Laboratory data

Measurements on TiO2 (P42/mnm, for the 2p3/2 line, counted from the valence band's top, by x-ray photoemission, on nanowires, for Ti) yield a core-level binding energy of 456.11 eV.
Measurements on SnPt3 (Pm-3m, for the 3d5/2 line, counted from the Fermi level, by x-ray photoemission, on a single crystal, for Sn) yield a core-level binding energy of 485.3 eV.